Band gap
- InAs0.4Sb0.6: 0.1 eV
- Ga0.917In0.083As0.079Sb0.921: 0.62 eV
- InI3 (P21/c): 2.71 eV
- lithium indium telluride (LiInTe2): 1.5 eV
- CdIn2Se4 (α): 1.51 eV
- indium arsenide (InAs): 0.36 eV